Gd2S3 has a band gap of approximately 2.55 eV. With a band gap of around 0.58 eV, Ga0.878In0.122As0.113Sb0.887 is a semiconductor. Ga0.997B0.003Se has a 1.96 eV band gap. PuCoGa5 is a metallic conductor, and has no band gap. GaAs0.2Sb0.8 has a band gap of about 0.68 eV. ZrNi2Ga has a band gap of 0 eV. It is a metal.